Consider C24H56BiI9N4, which has a bandgap of approximately 1.58 eV. The bandgap in SiH0.8O0.1Cl0.1 amounts to 2.53 eV. The valence and conduction bands of Cu2PHO5 are separated by around 3.2 eV. For C8H22N2O20, the bandgap is 4.01 eV.